RuS1.92 is a semiconductor. Its bandgap is 1.29 eV.

SrRu2As2 is a metal ($E_g$ = 0 eV).

The bandgap in RuGe amounts to 0.15 eV.

RuS1.96 is a semiconductor whose bandgap is 1.38 eV.

For Al2Ru, the bandgap is about 0.3 eV.

RuAsS exhibits a bandgap of approximately 1.2 eV.